Some typical values of the bandgap are 2.85 eV for Na4MgSi2Se6, 0 eV for elemental sodium, 3.69 eV for NaEr(MoO4)2, 3.42 eV for NaB3P2S10, 0.1 eV for NaOsO3, 2.8 eV for NaIn0.9Fe0.1O2, 3.5 eV for Na2La2Ti3O10, 0 eV for K8Na3Tl13, 2.01 eV for Na0.35K0.65AsSe2 and 7.5 eV for sodium bromide.